The energy gap of Nb₄NiSi is 0 eV, as it is metallic.

The conduction band of FeNb₂O₆ lies about 2.08 eV above its valence band.

NbGe₂ has an energy gap of 0 eV. It is a metal.

Nb₄AlC₃ is metallic, so its energy gap is 0 eV.